Mn(SbO₂)₂'s band gap is around 2.65 eV. The conduction band of Ba₂Mn₂Sb₂O lies around 0.59 eV above its valence band. Cu₂MnSnS₄ is characterized by a band gap of around 1.59 eV. For MnPt, the band gap is zero. Ca₃Mn₂O₇ has a band gap of approximately 1.29 eV. LaOMnAs is a semiconductor whose band gap is 1.07 eV. Consider Pr0.5Sr0.5MnO3, which has a band gap of around 0.3 eV. With a band gap of approximately 2.0 eV, MnS₂ is a semiconductor. Y₂NiMnO₆ is known to have a band gap of 1.68 eV. MnTa₄S₈ has no band gap: it is a metal.